Hf₃N₄
Band gap: 1.8 eV

GaHf₂
Band gap: 0 eV

HfS1.6Se0.4
Band gap: 1.73 eV

HfGeTe₄
Band gap: 0.6 eV